| Material | $E_g$ (eV) |
|---|---|
| Ce2Zn17 | 0 |
| Ce2IrIn8 | 0 |
| CeIn3 | 0 |
| CeErS3 | 1.3 |